| formula | unit cell, measured |
|---|---|
| Ba2LiReO6 (Fm-3m) | a = 8.121 Å |
| ZnH8C3N2O6 (Pna21, 290 K) | a = 8.675 Å, b = 7.749 Å, c = 11.548 Å, 9.70 Å³ per atom |
| LiPH4CO3 (P21/c, 85 K) | a = 9.267 Å, b = 4.604 Å, c = 9.384 Å |
| BaCe0.7Nd0.2In0.1O2.85 (Pnma, ceramic, orthorhombic perovskite, Pmcn setting) | a = 8.797 Å, b = 6.203 Å, c = 6.205 Å |
| Se (P21/c, 173 K) | 28.47 Å³ per atom |
| Cs2U2W2O13 (P-1, 298 K) | 18.64 Å³ per atom |
| TiNI (Pmmn) | a = 3.941 Å, b = 3.515 Å, c = 8.955 Å |
| Be3Fe4Si3SO12 (P-43n, 293 K) | a = 8.232 Å, 12.13 Å³ per atom |